Some typical values of the bandgap are 0 eV for V3Ir and 2.29 eV for Ni3V2O8.